Measured properties

compound & method & value [mol % MnAs] \\
\hline
CdAs2 (I4122, polycrystal): Upper limit on the solubility of Mn, counted as MnAs, in solid CdAs2 crystallised from the melt with excess MnAs: no more than this much dissolves, and the CdAs2 diffraction peaks do not shift (a bound, not a measured amount) & experiment & 1 \\